Table 2. Band gap of some solids
Material	E_g (eV)
In0.93Ga0.07As	0.48
CuIn0.88Ga0.12Se2	1.02
GaV	0
Cs2Ga2Se5	2.08